Consider GeS0.46Se0.54, which has a band gap of about 1.36 eV. Take the band gap of germanium monophosphide to be 0.9 eV. BaCdGeSe4's band gap is 1.77 eV. What is the band gap of EuGePt? It has none, as it is a metal.